Laboratory data

Researchers measured HgH2BrN (Pmma) and found that its unit cell is c = 5.439 Å.
When Ce2CoSi3 (P6/mmm, AlB2-derived hexagonal) is measured, the unit cell is a = 8.104 Å, c = 4.197 Å.